The forbidden gap in La2MnNiO6 amounts to 1.4 eV.

Ir2La has a forbidden gap of 0 eV. It is a metal.

Lanthanum tungsten nitride has a 1.2 eV forbidden gap.

LaNiAl has no forbidden gap: it is a metal.